Laboratory data

## N2 (Pa-3, film, VUV absorption, 6 K)
Measured results
optical gap: 8.5 eV

## Pr3WO6Cl3 (P63/m, powder, diffuse reflectance)
Measured results
optical gap: 3.34 eV

## Cs3Sb2Cl9 (P321, UV-vis absorption edge, 295 K)
Measured results
optical gap: 2.86 eV

## Cs2TiBr6 (Fm-3m, film, 200 nm, optical absorption)
Measured results
optical gap: 1.82 eV